The band gap of LiMgP0.83V0.17O4 is 3.9 eV.

LiSi2N3 possesses a band gap of 6.4 eV.

With a band gap of about 4.03 eV, lithium ditungstate (Li2W2O7) is a wide-gap material.

Li5AlSe4 exhibits a band gap of approximately 3.65 eV.